- GdB2Rh3 (P6/mmm, by low-field ac susceptibility): Curie temperature (measured) 91 K
- Cr5S6 (P-31c, where ferrimagnetic order sets in, from magnetisation curves): Curie temperature (measured) 305 K